CaMgZnN2 is known to have a bandgap of approximately 2.45 eV.

Mg3Sb1.2Bi0.8 possesses a bandgap of 0.24 eV.

CeMg3 is a metal (Eg = 0 eV).

What is the bandgap of lithium magnesium nitride? It is around 3.3 eV.